Band gap
- Ca5MnPb3: 0 eV
- NaSn0.5Mn0.5S2: 0.7 eV
- Mn5Ge3: 0 eV
- MnTa4S8: 0 eV
- MnB2: 0 eV
- CaMnO3: 1.55 eV